{"formula": "ZrCoSb (F-43m, polycrystal, 96% dense, 300 to 1073 K)", "source": "experimental", "linear thermal expansion coefficient [10⁻⁶/K]": 8.8}
{"formula": "Mn2Sb (P4/nmm, in the basal plane, 295 K)", "source": "experimental", "linear thermal expansion coefficient [10⁻⁶/K]": 40}
{"formula": "AlN (P63mc, 295 K)", "source": "experimental", "linear thermal expansion coefficient [10⁻⁶/K]": 2.56}
{"formula": "SrF2 (Fm-3m, 295 K)", "source": "experimental", "linear thermal expansion coefficient [10⁻⁶/K]": 19}
{"formula": "Gd2Sn2O7 (Fd-3m, powder, 299 K)", "source": "experimental", "linear thermal expansion coefficient [10⁻⁶/K]": 7.99}
{"formula": "MgAl2O4 (Fd-3m, powder, 293 to 793 K)", "source": "experimental", "linear thermal expansion coefficient [10⁻⁶/K]": 8.1}
{"formula": "BaRuO3 (P63/mmc, 4-layer polytype, powder, 323 to 873 K)", "source": "experimental", "linear thermal expansion coefficient [10⁻⁶/K]": 15.2}
{"formula": "KZnB3O6 (P-1, powder, triclinic, edge-sharing BO4, 298 to 1013 K)", "source": "experimental", "linear thermal expansion coefficient [10⁻⁶/K]": 15}
{"formula": "Al0.77Sc0.23N (P63mc, in the basal plane, 298 to 673 K)", "source": "experimental", "linear thermal expansion coefficient [10⁻⁶/K]": 4.95}
{"formula": "Ta2AlC (P63/mmc, powder, along c, 298 to 1073 K)", "source": "experimental", "linear thermal expansion coefficient [10⁻⁶/K]": 6.4}
{"formula": "B6As (R-3m, powder, 298 to 1280 K)", "source": "experimental", "linear thermal expansion coefficient [10⁻⁶/K]": 5.1}
{"formula": "LiYF4 (I41/a, in the basal plane, 300 K)", "source": "experimental", "linear thermal expansion coefficient [10⁻⁶/K]": 13}
{"formula": "Ti3Si0.5Ge0.5C2 (P63/mmc, 298 to 1273 K)", "source": "experimental", "linear thermal expansion coefficient [10⁻⁶/K]": 9.5}
{"formula": "GaFeO3 (Pna21, powder, along c, 296 to 1368 K)", "source": "experimental", "linear thermal expansion coefficient [10⁻⁶/K]": 9.4}
{"formula": "CeO2 (Fm-3m, 293 to 1473 K)", "source": "experimental", "linear thermal expansion coefficient [10⁻⁶/K]": 11.58}
{"formula": "CrSi2 (P6222, powder, 295 to 800 K)", "source": "experimental", "linear thermal expansion coefficient [10⁻⁶/K]": 12.1}